Table 9. Band-gap energy of some solids
Material	Eg (eV)
H2	15.0
C8H22N2O20	4.01
C14H10	3.9
dihydrogen monoxide	7.4